SrB4O7 (Eg = 10.33 eV) is an insulator.

TiB2 is a metal, with no band gap.